Measured properties

Experiment gives CsThMo2ClO8 (P21/c, 100 K) a unit cell of 18.84 Å³ per atom.

Experiment gives Co3Sn1.4In0.6S2 (R-3m, 298 K) a unit cell of a = 5.339 Å, c = 13.354 Å.

Experiments find that Cs0.86Co0.86V1.14F6 (Fd-3m, 298 K) has a unit cell of a = 10.389 Å.

Experiment gives TeO2 (P41212) a unit cell of a = 4.812 Å, c = 7.616 Å, 14.70 Å³ per atom.

Experiments find that PrInS2O (P4/nmm, 300 K) has a unit cell of a = 3.999 Å, c = 12.722 Å, 20.35 Å³ per atom.

Experiment gives FeH10N2Cl5O (Pnma) a unit cell of a = 13.706 Å, b = 9.924 Å, c = 7.024 Å, 12.57 Å³ per atom.

Experiments find that ZrTe (P63/mmc) has a unit cell of a = 3.962 Å, c = 6.693 Å, 22.75 Å³ per atom.

Experiments find that La3V2N6 (I4/mmm) has a unit cell of a = 3.905 Å, c = 20.215 Å, 14.01 Å³ per atom.